Nickel(II) sulfide (NiS)'s bandgap is 0.15 eV.

MoNiP is a metal ($E_g$ = 0 eV).